SrSi2O2N2 is characterized by a bandgap of about 5.88 eV. The valence and conduction bands of Ca0.999Eu0.001MgSi2O6 are separated by about 7.9 eV. NiPtSi has no bandgap: it is a metal. IrSi3As3 exhibits a bandgap of 1.2 eV. CeRh2Si2 is a metal, with no bandgap. Mn4Si7 is a semiconductor with a bandgap of approximately 0.6 eV. Going from SiBiTe3 to Mg2Ge0.8Si0.2, the bandgap rises from 0.25 eV to 0.71 eV. Ag8SiSe6 and BaMg3SiN4 have bandgaps of 0.97 and 4.0 eV, respectively.